Table 5. Band gap of some solids
Material	E_g (eV)
RbWTaO6	3.8
zinc hydroxide fluoride	3.6
magnesium metaniobate	4.2
C24H66N6O3Bi3I17	1.59
LaBiFe2O6	2.17
Ga2O3 (β)	4.85